Some typical values of the bandgap are 1.5 eV for Bi2FeCrO6, 2.07 eV for HoFeO3, 0.6 eV for FeAsSe, 0.16 eV for FeNiSb6, 0.42 eV for TlFeTe2 and 0.25 eV for FePS.